With an energy gap of around 3.3 eV, cesium telluride (Cs2Te) is a wide-gap material.

With an energy gap of 0.14 eV, SnTe(PbSe)4 is a narrow-gap material.